K2Cd2Te3
Band-gap energy: 1.93 eV

ruthenium ditelluride (RuTe2)
Band-gap energy: 0.25 eV

RhTeCl
Band-gap energy: 0.7 eV

Hg3Te2Cl2
Band-gap energy: 2.63 eV

chromium(II) telluride (CrTe)
Band-gap energy: 0 eV

Ge30P16Te8
Band-gap energy: 0.62 eV